Take the energy gap of PbS0.5Se0.5 to be around 0.33 eV.

The conduction band of lead sulphide (PbS) lies 0.41 eV above its valence band.

The conduction band of CsPbPSe₄ lies about 2.08 eV above its valence band.

Pb₃Th has no energy gap: it is a metal.

The accepted value for the energy gap of CuPbAsS₃ is 1.33 eV.

Plumbic oxide is a semiconductor. Its energy gap is 1.7 eV.